| Material | E_g (eV) |
|---|---|
| Sr2F2Bi0.667S2 | 1.85 |
| NaBi₃O₄Cl₂ | 3.04 |
| Bi₄O₇ | 1.82 |
| BiTaO₄ | 2.7 |
| KBi₃S₅ | 1.26 |
| BiPO₄ (P21/c) | 3.85 |
| Cs3Bi2Br6.75Cl2.25 | 2.67 |
| EuFBiS₂ | 0 |
| Bi₃Fe | 0 |
| BaBiBS₄ | 2.34 |